Table 5. Band gap of some solids
Material	E_g (eV)
strontium tetraborate (SrB₄O₇)	10.33
Sr₂MnGe₂OS₆	3.2
SrTiN₂	1.63
Sr₄V₂(Se₂O₇)₃	2.66
Sr1.31Pb0.69GeSe4	1.65
Sr₃GeOS₄	4.1
SrNiSn₃	0
Sr3.00N0.97O0.050Bi1.060	0.89
SrTb₂S₄	2.88
Sr0.95Ti0.995Cu0.005O3	3.3